Reported measurements

- HfFe2 (Fd-3m, 300 K): Magnitude of the 57Fe magnetic hyperfine field in magnetically ordered HfFe2 at 300 K, on the less populous of the two magnetically inequivalent Fe sites (one of every four Fe atoms); it would be zero without magnetic order: value (lab-measured) 173 kOe